| Crystal | Eg (eV) |
|---|---|
| GdV2BiO8 | 2.6 |
| ZnBi12O20 | 2.69 |
| Ca3Mn2O7 | 1.29 |
| lithium bismuthate (LiBiO3) | 1.63 |
| YBa2Cu3O6 | 1.7 |
| yttrium scandium aluminum garnet | 6.0 |